Some typical values of the bandgap are 3.35 eV for cadmium pyrotantalate (Cd₂Ta₂O₇), 1.74 eV for Cd₂P₃I, 2.78 eV for Cd₂BiVO₆, 0.53 eV for cadmium germanium arsenide, 0.84 eV for CdTl₂Se₄, 1.53 eV for Cd0.9716Zn0.0284Te, 1.78 eV for CsCdInTe₃, 3.76 eV for Li₂CdSiS₄, 1.6 eV for cadmium chromium sulfide (CdCr₂S₄) and 2.87 eV for CdSnSCl₂.